The valence and conduction bands of Cu2.03Zn1.04Ge0.66Si0.31Se4 are separated by 1.47 eV. Zinc disulfide (ZnS2) is a semiconductor whose bandgap is 2.7 eV. The bandgap in Cu2ZnGeS4 (orthorhombic) amounts to around 2.1 eV. Zn0.11Cd0.89Se is characterized by a bandgap of approximately 1.82 eV.